{"formula": "RbBr (Fm-3m): Static dielectric constant of RbBr after the change from rocksalt to the CsCl-type structure, at the transition pressure of 4600 kg/cm2 (about 0.45 GPa); it rises from 4.65 in the rocksalt structure at the same pressure", "source": "lab-measured", "value [1]": 6.5}
{"formula": "InAs (F-43m, nanostructure): Ratio of the linear thermal expansion coefficient along a to that along c (alpha_a/alpha_c) in wurtzite InAs nanowires; above 1 means the basal plane expands more than the c axis, whereas zinc blende InAs expands isotropically (ratio 1)", "source": "lab-measured", "value [1]": 1.21}
{"formula": "BS (R-3m, powder, rhombohedral r-BS, 300 K): B0' from Vinet equation of state fit", "source": "lab-measured", "value [1]": 7.6}
{"formula": "LaTiO3 (Pm-3m, film): Ratio c/a of out-of-plane to in-plane pseudocubic lattice parameter of a 4 nm (001) LaTiO3 film under a measured biaxial strain of -1.70% (negative is compressive; relative to the cubic cell with c/a = 1)", "source": "lab-measured", "value [1]": 1.034}
{"formula": "Fe (Im-3m): Pressure derivative of the bulk modulus of bcc iron at zero pressure, K0' = dK/dP (positive means stiffening under compression), from a Vinet fit to measured volume against pressure with V0 = 11.76 A3 per atom and K0 = 167 GPa", "source": "lab-measured", "value [1]": 4.8}
{"formula": "Al2O3 (R-3c, 1873 K): ratio of the surface free energy of the (10-11) face to that of the (0001) face at 1600 °C", "source": "lab-measured", "value [1]": 1.07}
{"formula": "B6P (R-3m, powder, 300 K): First pressure derivative of the isothermal bulk modulus of B12P2, dB/dP at 300 K, from a Murnaghan fit to volumes up to 26 GPa with B0 = 192(11) GPa (positive: stiffens under pressure; uncertainty 1.2)", "source": "lab-measured", "value [1]": 5.5}
{"formula": "BW (Cmcm, powder): Pressure derivative of the bulk modulus, dB/dP, of orthorhombic WB (stabilised with 5% Ta on the W site), from a third-order Birch-Murnaghan fit with B0 = 329 GPa to its hydrostatic-equivalent compression curve to 52 GPa (positive means it stiffens under pressure)", "source": "lab-measured", "value [1]": 4.6}
{"formula": "SiO2 (P41212): Pressure derivative of the bulk modulus, dK/dP at zero pressure, of alpha-cristobalite (third-order Birch-Murnaghan fit to volumes under hydrostatic pressure up to 1.6 GPa, with K0 = 11.5 GPa); positive means it stiffens under pressure", "source": "lab-measured", "value [1]": 9}
{"formula": "MoSe2 (P63/mmc, powder, 2Hc layered): B' from third-order Birch-Murnaghan fit with V0 fixed", "source": "lab-measured", "value [1]": 5.6}
{"formula": "Bi (R-3m, 300 K): Pressure derivative B0' of the bulk modulus of the bcc phase of Bi (high-pressure Bi-V), at zero pressure, from a Vinet fit to compression data up to 222 GPa at 300 K (B0 = 35.22 GPa)", "source": "lab-measured", "value [1]": 6.303}
{"formula": "La4Ni3O10 (P21/c, powder, monoclinic trilayer Ruddlesden-Popper, 300 K): B' of low-pressure phase", "source": "lab-measured", "value [1]": 4.3}